What is the band gap of ErMn6Sn6? It has none, as it is a metal.

For AuMn, the band gap is zero.

Sr2MnGe2OS6 is a wide-gap material with a band gap of about 3.2 eV.

The band gap of manganese(II) telluride (MnTe) (1.3 eV) is narrower than that of Tl2Mn2O7 (1.6 eV).

Cu2.05Mn0.98Sn0.99Se4 has a band gap of 1.21 eV.